SnS0.34Se1.66 is a semiconductor. Its band gap is around 1.41 eV. Fe₂SiS₄ ($E_g$ = 1.54 eV) is a semiconductor.